Table 1. Band-gap energy of some solids
Material	$E_g$ (eV)
NaSbO3	3.6
Na3PS4	4.05
Na8Eu2(Ge2S6)2	2.15
Na6ZnSe4	3.0
NaLa(WO4)2	4.07
Na2ZnSe2	2.9